Gap
- tricalcium tungstate: 3.6 eV
- BaBiClO₂: 3.71 eV
- trivanadium pentoxide (V₃O₅): 0.62 eV
- Bi₄B₂O₉: 3.02 eV